Values from experiment

## CdGeAs2 (I-42d, polycrystal, 295 K): Raman frequency of the A1 mode in unsubstituted CdGeAs2 (Zn fraction x = 0 on the Cd site); the same study finds it higher, at 197 cm-1, in ZnGeAs2 (x = 1)
Experimental results
value: 191 cm-1

## InN (P63mc, film): E2(high) Raman frequency of an InN(0001) film under a compressive in-plane biaxial strain of -0.622% (tensile positive, relative to a = 3.5377 A). This is the frequency itself, not a shift; it rises with in-plane compression
Experimental results
value: 494.8 cm-1

## NiO (R-3m, film, 15 K): Frequency at about 15 K of the lower TO phonon of NiO (polarised along the antiferromagnetic [111] axis) under 0.48% biaxial tensile strain in the cubic (001) plane; a relaxed film gives 392.8 cm-1
Experimental results
value: 373.2 cm-1

## CdSe (F-43m, 300 K): LO phonon frequency of zincblende Cd1-xZnxSe at x = 0.68 (252.2 cm-1 in pure ZnSe; it rises with Zn content)
Experimental results
value: 239.1 cm-1

## SrO (Fm-3m): Energy of the D excitation band of dilute Bi3+ in SrO, assigned to charge transfer from the Bi 6s level up to the host conduction band
Experimental results
value: 37910 cm-1

## CaF2 (Fm-3m): Magnitude of the cubic crystal-field splitting 10Dq between the e and t2 3d levels of dilute, eightfold-coordinated Mn2+ on a Ca site in CaF2, from its optical d-d spectrum
Experimental results
value: 4250 cm-1

## MnF2 (P42/mnm): Excitation energy above the ground state of the infrared-active s0-f impurity magnon pair mode (one spin deviation on the Ni, one on its Mn neighbours) that an isolated Ni2+ impurity on a Mn site introduces in antiferromagnetic MnF2; dilute limit
Experimental results
value: 168 cm-1

## S (R-3, polycrystal, 295 K): Raman frequency of the Eg S-S stretching mode of rhombohedral S6 compressed to 20.0 GPa at room temperature (452 cm-1 at ambient pressure in earlier work)
Experimental results
value: 484.3 cm-1

## BaSi2 (Pnma, film): Approximate wavenumber of an extra Raman line in Si-poor BaSi2, just below the 486 cm-1 Ag line, assigned by comparison with calculation to a local vibrational mode of the Si vacancy (room temperature)
Experimental results
value: 480 cm-1

## Ga2O3 (R-3c, film): Frequency of the second-lowest Eu infrared TO phonon of corundum Ga2O3 with 76% of Ga replaced by Al; up from 332.4 cm-1 with no Al
Experimental results
value: 417.1 cm-1

## ZnTe (F-43m, 77 K): Approximate Raman frequency, at 77 K, of the Mg-Te transverse optical mode that appears above the ZnTe phonons when up to 9% of the Zn is replaced by Mg; the peak grows with Mg content
Experimental results
value: 260 cm-1

## YInO3 (P63cm, powder, 10 K): Axial zero-field splitting D (single-ion magnetic anisotropy) of the high-spin S = 5/2 Fe3+ dopant replacing 10% of In in hexagonal YInO3, at 10 K; H = D[Sz^2 - S(S+1)/3], so negative D means an easy axis with mS = +-5/2 lowest; rhombic term E is zero
Experimental results
value: -1.095 cm-1